Cr2GeC is metallic, so its band gap is 0 eV. Take the band gap of LaCrO3 to be about 3.21 eV. CrTaO4 is a semiconductor whose band gap is 2.82 eV. For YCrB4, the band gap is 0.2 eV. Cr2B is a metallic conductor, and has no band gap. For HgCr2S4, $E_g$ = 1.4 eV. The valence and conduction bands of SrCrO4 are separated by 2.44 eV. The band gap of Cr23C6 is 0 eV, as it is metallic. MnCr2O4 has a band gap of 2.5 eV. Consider HoFe0.5Cr0.5O3, which has a band gap of around 1.94 eV.